The accepted value for the band gap of Cu2ZnSnS0.92Se3.08 is 1.19 eV. With a band gap of approximately 3.16 eV, Li0.2Zn0.8Ge1.2Ga0.8N3 is a wide-gap material. How wide is the band gap in ZnAs? It's approximately 0.9 eV. ZnGeP2 has a wider band gap (2.2 eV) than Cd0.877Zn0.123Te (1.58 eV). BaZn(SeO3)2 (Eg = 3.8 eV) is a wide-gap material. ZnTiO3 and Sr2ZnTeO6 have band gaps of 3.1 and 4.14 eV, respectively. For Zn2Te3O8, the band gap is about 3.75 eV. How wide is the band gap in Zn2NBr? It's approximately 3.28 eV.